OsP2 has a band gap of 1.2 eV.

BaOs4P12 is a metallic conductor, and has no band gap.

Os has a band gap of 0 eV. It is a metal.

For IrOsY, the band gap is zero.

Another example is Sb2Os, with a band gap of about 0.2 eV.

For OsSi2, $E_g$ = 1.4 eV.